formula, source, value [N/m]
"Sb2Te3 (R-3m): Mean force constant of the Sb atoms at low temperature with 60% of the Te replaced by Se (Sb2Te1.2Se1.8), uncertainty 5 N/m; pure Sb2Te3 has 72 N/m in the same study", lab-measured, 93